{"formula": "Ba3LaNb3O12 (R-3, powder, diffuse reflectance onset)", "source": "lab-measured", "band gap [eV]": 4.1}
{"formula": "LiGaSe2 (Pna21, optical transmittance, 295 K)", "source": "lab-measured", "band gap [eV]": 3.1}
{"formula": "BiBr (C2/m, scanning tunnelling spectroscopy away from step edges, 4.2 K)", "source": "lab-measured", "band gap [eV]": 0.3}
{"formula": "Cu2ZnGeS1.64Se2.36 (I-4, external quantum efficiency edge)", "source": "lab-measured", "band gap [eV]": 1.6}
{"formula": "LiNb0.75Ta0.25O3 (R3c, diffuse reflectance)", "source": "lab-measured", "band gap [eV]": 4.1}
{"formula": "Mg0.56Zn0.44O (P63mc, wurtzite, steady-state photocapacitance)", "source": "lab-measured", "band gap [eV]": 4.6}
{"formula": "PrMnO3 (Pnma, film, 100 nm, optical absorption edge, 300 K)", "source": "lab-measured", "band gap [eV]": 1.2}
{"formula": "NiCl2 (R-3m, photoconductivity, 100 K)", "source": "lab-measured", "band gap [eV]": 4.7}
{"formula": "Ba2As2S5 (Pca21, powder, diffuse reflectance)", "source": "lab-measured", "band gap [eV]": 2.0}
{"formula": "SnO2 (P42/mnm, powder, diffuse-reflectance absorption edge)", "source": "lab-measured", "band gap [eV]": 3.3}
{"formula": "GaAs0.61P0.39 (F-43m, photoluminescence, 300 K)", "source": "lab-measured", "band gap [eV]": 1.9}
{"formula": "CdGeP2 (I-42d)", "source": "lab-measured", "band gap [eV]": 1.7}